Some typical values of the band gap are 3.7 eV for TmVO4, 1.0 eV for LaMnPO, 3.9 eV for ZnBaOS and 3.3 eV for BaBi2Nb2O9.